The forbidden gap of Nb2InC is 0 eV, as it is metallic.

Consider SmNbO4, which has a forbidden gap of approximately 4.95 eV.

It takes around 4.04 eV to lift an electron across the forbidden gap of Sr5Nb4O15.

The forbidden gap of Nb4Sn is 0 eV, as it is metallic.

The valence and conduction bands of CsLa2Ti2NbO10 are separated by around 3.85 eV.

FeNb2O6 is characterized by a forbidden gap of 2.08 eV.

What is the forbidden gap of NbSi2? It has none, as it is a metal.

Nb2CCl2 has no forbidden gap: it is a metal.

The forbidden gap of Nb5Ge3 is 0 eV, as it is metallic.

Pb3Nb4O13's forbidden gap is about 2.95 eV.